Table 2. Bandgap of some solids
Material	Eg (eV)
Nd2Sn2O7	3.5
Bi(BO2)3	4.55
Bi2Mo2O9	3.1
Zn0.9Ga0.1N0.1O0.9	2.82
Ti0.77Ge0.23O2	3.03
Si3(BiO3)4	4.35
Zn0.07Ga0.93N0.93O0.07	2.89
GeFe2O4	2.3
V2PO5	0.48
LuMnO3	1.1